Lead dioxide has a 1.7 eV band gap. $E_g$(dilithium peroxide) = 3.0 eV. It takes about 1.8 eV to lift an electron across the band gap of titanium(III) oxychloride. The accepted value for the band gap of dilithium tetraborate is 10.1 eV. The conduction band of BiYWO₆ lies 2.71 eV above its valence band. For PdCoO₂, the band gap is zero.